| Material | $E_g$ (eV) |
|---|---|
| CuGe₂Hf | 0 |
| hafnia (HfO₂) | 5.8 |